The gap of SnS1.76Se0.24 is 1.95 eV.

Na₂ZnGe₂Se₆ is a semiconductor. Its gap is 2.36 eV.

The valence and conduction bands of bismuth(III) selenide are separated by 0.27 eV.

The conduction band of Pb0.97Ge0.03Se lies 0.25 eV above its valence band.

The valence and conduction bands of titanium diselenide are separated by around 0.08 eV.

Tl₄SnSe₄ has a 1.5 eV gap.

AgAlGeSe₄ is a semiconductor. Its gap is around 2.02 eV.

For Sr₃Ge₂O₄Se₃, the gap is about 2.96 eV.

Sm₄Se₃O₄ is a semiconductor whose gap is approximately 1.9 eV.

For CuIn₃Se₅, Eg = 1.21 eV.